Scandium monosilicide (ScSi) has a bandgap of 0 eV. It is a metal.

For Sc3NiC4, the bandgap is zero.

What is the bandgap of Cu3ScS3? It is 1.86 eV.

ScNiSb's bandgap is around 0.38 eV.